PuPt2In7 has no bandgap: it is a metal. The bandgap of LaInPt is 0 eV, as it is metallic. GePt has no bandgap: it is a metal. What is the bandgap of LaPt3P? It has none, as it is a metal. UPt4Ge12 has a bandgap of 0 eV. It is a metal. ThPt2B2C has a bandgap of 0 eV. It is a metal. Ta3Pt is a metal, with no bandgap. BaPtSi3 is metallic, so its bandgap is 0 eV. It takes 2.3 eV to lift an electron across the bandgap of Li2PtO3. UPt5 has no bandgap: it is a metal.